With a bandgap of 0.43 eV, Th3P4 is a narrow-gap material.

Ir5Th is a metal (Eg = 0 eV).

ThRh3 is a metal (Eg = 0 eV).

Ba2ThS6 is a semiconductor whose bandgap is approximately 2.46 eV.

Consider Th3As4, which has a bandgap of approximately 0.43 eV.

AuTh2 is a metal, with no bandgap.

The bandgap of ThNCl is about 3.79 eV.

PdTh2 is a metallic conductor, and has no bandgap.

Pt3Th7 has a bandgap of 0 eV. It is a metal.

For SiSbTe3, Eg = 0.6 eV.